Pb3.0SBr1.2I2.8 ($E_g$ = 2.26 eV) is a semiconductor.

The conduction band of BaPd(IO3)4 lies 1.97 eV above its valence band.

Zn(IO3)2 is known to have a band gap of around 3.9 eV.

Cs2SnI5.28Br0.72 is known to have a band gap of about 1.29 eV.

GeI2 ($E_g$ = 2.59 eV) is a semiconductor.

$E_g$(CdI2) = 3.5 eV.